| Material | $E_g$ (eV) |
|---|---|
| La2NiO4 | 4.0 |
| SrLa4Ti4O15 | 3.82 |
| LaGaS2O | 3.0 |
| La2C3 | 0 |